The band gap of K₂Hg₃Ge₂S₈ is about 2.7 eV. E_g(CCdTS (Cu₂CdSnS₄)) = 1.38 eV. The valence and conduction bands of KCu₃S₂ are separated by 1.46 eV. The conduction band of Pb₄SCl₆ lies 2.5 eV above its valence band. What is the band gap of beryllium sulphide? It is about 5.5 eV. Consider RbSnAsS₅, which has a band gap of approximately 2.07 eV.